The band gap of LaPt₂Si₂ is 0 eV, as it is metallic. LaTl₃ is a metallic conductor, and has no band gap. Lanthanum chromium triantimonide (LaCrSb₃) is a metallic conductor, and has no band gap. Lanthanum tritelluride has no band gap: it is a metal.